Values from experiment

BiIrS (P213, 295 K) | lab-measured | highest zone-centre phonon 328.8 cm⁻¹
PbTe (Fm-3m, film, rock salt) | lab-measured | highest zone-centre phonon 17.5 cm⁻¹
BiVO4 (I41/amd, powder) | lab-measured | highest zone-centre phonon 857 cm⁻¹
RbCoCl3 (P63/mmc, hexagonal perovskite, 11 K) | lab-measured | highest zone-centre phonon 272.6 cm⁻¹